The band gap in tin(IV) oxide amounts to 3.6 eV.

SnZrSe3's band gap is around 1.07 eV.

In3Sn is a metal, with no band gap.

For UPd2Sn, the band gap is zero.